Bandgap
- BiAgOS: 1.5 eV
- bismuth thiobromide: 1.88 eV